The bandgap is 0.65 eV for NaSnAs and 1.57 eV for Li0.2Na0.8AsSe2.